Band gap
- Bi2GaNbO7: 2.75 eV
- Bi4Cl3IO4: 2.24 eV
- Pb7Bi4Se13: 0.29 eV
- CuBi(WO4)2: 1.8 eV
- PbBiO2Cl: 2.55 eV
- Bi(BO2)3: 4.55 eV
- HgBi2S4: 1.41 eV
- bismuth tellurobromide: 0.62 eV
- AgBi(PS3)2: 1.7 eV
- SiBiTe3: 0.25 eV